RbH3C3SN2O3 (I41/a, 296 K) by measurement -> unit cell a = 9.733 Å, c = 29.941 Å, 13.64 Å³ per atom